| Compound | Band-gap energy (eV) |
|---|---|
| ErPdSb | 0.28 |
| PtSb2 | 0.1 |
| NaSb3F10 | 5.0 |
| PrOs4Sb12 | 0 |
| La3Sb4Au3 | 0.15 |
| Ga0.832In0.168As0.134Sb0.866 | 0.56 |
| MgTi(NiSb)2 | 0.22 |
| CeSb2 | 0 |
| La4Sb3 | 0 |
| Ca2Sb2O2S3 | 2.36 |